Consider Dy3GaS6, which has a bandgap of about 2.8 eV. What is the bandgap of Cu0.11Li0.89GaO2? It is 3.0 eV.